Li2HfTeO6
Band gap: 3.98 eV

Nb3Te
Band gap: 0 eV

Na2Te3Mo3O16
Band gap: 2.95 eV

Hg5In2Te8
Band gap: 0.7 eV

europium monotelluride
Band gap: 2.0 eV

AgTe4Au
Band gap: 0 eV